The band gap is 1.2 eV for Tl₂S and 0.16 eV for BaFe₂S₃.